It takes approximately 1.88 eV to lift an electron across the band gap of Ca5Sb2(NH)2.

Another example is H2, with a band gap of 15.0 eV.

C30H38N2O2S2 is a semiconductor. Its band gap is 2.52 eV.

Take the band gap of Rb2HC3N3O3 to be 4.96 eV.

LaH3 is known to have a band gap of around 1.87 eV.

The conduction band of Na2H3C3N3O4 lies about 5.06 eV above its valence band.